NbPRh is a metal, with no band gap.

GaAs0.6P0.4 is known to have a band gap of about 1.91 eV.

Eg(sodium manganese(II) phosphate) = 5.18 eV.

The valence and conduction bands of cadmium phosphorus triselenide (Cd2P2Se6) are separated by about 2.28 eV.

With a band gap of around 5.1 eV, lithium nickel phosphate is an insulator.

The band gap of P2Pd3S8 is 2.12 eV.